PtS₂ is a semiconductor. Its band gap is approximately 0.95 eV. Al₂Pt has no band gap: it is a metal. PrCrO₃ is a wide-gap material. Its band gap is 3.2 eV. The band gap of PrRu₄Sb₁₂ is 0 eV, as it is metallic. PrAu₂Si₂ has no band gap: it is a metal. PrFeO₃ is a semiconductor with a band gap of approximately 1.99 eV. For PrOs₄As₁₂, the band gap is zero. The band gap of Lu0.5Pr0.5VO4 is 3.21 eV. With a band gap of 2.1 eV, BaPrCuS₃ is a semiconductor. What is the band gap of PrOs₄P₁₂? It has none, as it is a metal.